Bandgap
- Sr2GaO3CuSe: 1.86 eV
- KTaO3 (perovskite): 3.57 eV